According to lab measurements, YbCl3 (C2/m, monolayer, honeycomb monolayer, 5 K) has a unit cell of a = 6.65 Å.
According to lab measurements, La3Cu4P4O2 (I4/mmm, powder) has a unit cell of a = 4.039 Å, c = 26.817 Å.
According to lab measurements, Ba0.7Eu0.3TiO3 (Pm-3m, 300 K) has a unit cell of a = 3.98 Å.
In the laboratory, Cs2NaTlF6 (Fm-3m) shows a unit cell of a = 8.995 Å.
According to lab measurements, BaBr2 (Pnma) has a unit cell of a = 8.276 Å, b = 4.956 Å, c = 9.919 Å, 33.90 Å³ per atom.
According to lab measurements, LiGa (Fd-3m) has a unit cell of a = 6.15 Å, 14.54 Å³ per atom.
According to lab measurements, LiH6ClO7 (P63mc) has a unit cell of a = 7.719 Å, c = 5.455 Å, 9.38 Å³ per atom.
In the laboratory, SiC (F-43m, 3C polytype (zincblende)) shows a unit cell of a = 4.357 Å.